Li2HgGeSe4
Band gap: 2.27 eV

Ga0.995B0.005Se
Band gap: 1.96 eV

Ag8SnSe6
Band gap: 0.82 eV

LaFS0.25Se0.75
Band gap: 2.28 eV